The band-gap energy is 0.3 eV for barium titanium trisulfide, 4.3 eV for BaPS3, 3.3 eV for Ba2CdTeO6, 1.36 eV for Ba2YInTe5, 3.05 eV for LiBa2InS4, 1.97 eV for BaPd(IO3)4, 4.1 eV for K2BaP2S6, 1.37 eV for Ba2As1.25Bi0.75Se5, 3.58 eV for Ba0.75Sr1.25ZnWO6 and 3.63 eV for Ba3S(GeOS3).